Cd0.45Mg0.55Se
Band gap: 2.82 eV

Cu₂MgSn₃S₈
Band gap: 1.65 eV

MgYb₂S₄
Band gap: 2.5 eV

Mg₂Ge
Band gap: 0.54 eV